[measured] Al2CoO4 (Fd-3m, powder): Linear coefficient alpha of the Co-Al cation disordering enthalpy of CoAl2O4, dH = alpha*x + beta*x^2 per mole of formula units (x = inversion parameter, beta = -18.3 kJ/mol). It is the dilute-limit enthalpy to form one antisite pair, Co on an octahedral Al site plus Al on a tetrahedral Co site; positive means it costs energy. Uncertainty 0.5 kJ/mol; fitted to site occupancies measured after quenching from 750-1200 degC: value = 45.3 kJ/mol
[measured] Cu2Se (Fm-3m, powder, alpha to beta (superionic cubic)): alpha to beta transition enthalpy per formula unit, from DSC peak area: value = 6.3 kJ/mol